Band gap
- NH₄Zn₂BO₃Cl₂: 6.53 eV
- zinc(II) fluoride (ZnF₂): 7.0 eV
- Ti0.95Zr0.05O2: 2.81 eV
- Ni₂₁Zr₈: 0 eV